Table 3. Energy gap of some solids
Material	$E_g$ (eV)
iron(II) pyroborate (Fe₂B₂O₅)	3.6
UFe₂Si₂	0
Fe₂Ge₂La	0
lead hexaferrite (PbFe₁₂O₁₉)	2.3
iron diselenide (FeSe₂)	0.9
FeSi₄P₄	1.18
copper iron disulfide	0.53
iron monostannide (FeSn)	0
GeFe₂O₄	2.3
lithium iron(III) pyrophosphate (LiFeP₂O₇)	2.58